| Compound | Eg (eV) |
|---|---|
| CeAu₂Si₂ | 0 |
| Au₂Pb | 0 |
| Au₃Cu | 0 |
| AuSn₂ | 0 |
| CeAuAl₃ | 0 |
| AuGa | 0 |
| purple plague (AuAl₂) | 0 |
| AuZn | 0 |
| Yb₃In₃Ge₂Au | 0 |
| Ag₃AuTe₂ | 0.58 |